Q: What unit cell has been measured for Cu3AsS4 (Pmn21)?
A: a = 7.43 Å, b = 6.46 Å, c = 6.18 Å, 18.5 Å³ per atom.

Q: What unit cell has been measured for GdHO (Fm-3m)?
A: a = 5.4 Å.

Q: What unit cell has been measured for Co2.3Zn0.7O4 (Fd-3m)?
A: a = 8.09 Å.

Task: give the experimental result for Ca2Sb (I4mm).
Answer: unit cell a = 4.69 Å, c = 16.39 Å, 30.0 Å³ per atom

Task: give the experimental result for RbFeS2 (C2/c, powder, 295 K).
Answer: unit cell a = 7.23 Å, b = 11.74 Å, c = 5.44 Å

Task: give the experimental result for Co2.97Zn1.01N0.95O0.07 (Pm-3m, film).
Answer: unit cell a = 3.75 Å

Task: give the experimental result for Cu4Au (Fm-3m).
Answer: unit cell a = 3.72 Å

Task: give the experimental result for Na2SO3 (P-3).
Answer: unit cell a = 5.44 Å, c = 6.13 Å, 13.1 Å³ per atom

Q: What unit cell has been measured for ZrNBr (Pmmn)?
A: a = 4.12 Å, b = 3.58 Å, c = 8.7 Å.

Q: What unit cell has been measured for BaCuSi4O10 (P4/ncc)?
A: a = 7.45 Å, c = 16.14 Å, 14.0 Å³ per atom.

Task: give the experimental result for Tb2Si3Rh (P63/mmc).
Answer: unit cell a = 8.11 Å, c = 7.86 Å

Task: give the experimental result for BaTeO3 (Pnma).
Answer: unit cell a = 14.78 Å, b = 6.13 Å, c = 12.35 Å, 18.7 Å³ per atom

Q: What unit cell has been measured for Ta3Bi7O18 (P1, 293 K)?
A: 14.5 Å³ per atom.

Task: give the experimental result for LiCaN (Pnma, powder).
Answer: unit cell a = 8.49 Å, b = 3.68 Å, c = 5.55 Å

Q: What unit cell has been measured for Mn5O8 (C2/m, powder)?
A: a = 10.34 Å, b = 5.72 Å, c = 4.85 Å.

Task: give the experimental result for DyCrO4 (I41/amd).
Answer: unit cell a = 7.14 Å, c = 6.27 Å, 13.3 Å³ per atom

Task: give the experimental result for SrH4IrO2F6 (P21/c, 296 K).
Answer: unit cell 11.7 Å³ per atom

Q: What unit cell has been measured for SrGa4 (I4/mmm, 120 K)?
A: a = 4.45 Å, c = 10.73 Å, 21.2 Å³ per atom.

Q: What unit cell has been measured for TlAgSe2 (P-31m)?
A: a = 9.7 Å, c = 8.25 Å, 28.0 Å³ per atom.

Task: give the experimental result for EuPrCuS3 (Pnma, powder).
Answer: unit cell a = 11.08 Å, b = 4.07 Å, c = 11.45 Å

Q: What unit cell has been measured for H6C2I2N (P-1, 85 K)?
A: 14.3 Å³ per atom.

Q: What unit cell has been measured for In0.42Sn0.424Pd3.156 (I4/mmm)?
A: a = 4.08 Å, c = 7.49 Å.

Q: What unit cell has been measured for C5H13O7N (P21, 120 K)?
A: 8.3 Å³ per atom.

Task: give the experimental result for Pr2AlCo2 (C2/c).
Answer: unit cell 20.3 Å³ per atom